Nd2Hf2O7 is characterized by a band gap of 5.0 eV. Nd4InSbS9 (E_g = 2.12 eV) is a semiconductor. Take the band gap of Li2Nd2Ti3O10 to be around 3.65 eV. K7NbAs4 is a semiconductor whose band gap is 1.8 eV.